- BaTiO3 (P4mm, along c, at room temperature, on a single crystal): piezoelectric coefficient d33 (measured) 90 pC/N
- GaN (P63mc): piezoelectric coefficient d33 (measured) 3.1 pC/N